The band gap is 4.59 eV in Ba₂Cd(BO₂)₆, against 1.32 eV in Ba₃In₂Cu₂Se₂O₅. The valence and conduction bands of MgSiO₃ are separated by about 8.8 eV. Take the band gap of Ba₅Nb₄O₁₅ to be 3.8 eV. The band gap of YZnAsO is 1.9 eV. The band gap of Li0.062Ni0.938O is approximately 3.89 eV.